With a gap of around 2.47 eV, PbBiO2Br is a semiconductor.

AgBiI4 exhibits a gap of around 1.72 eV.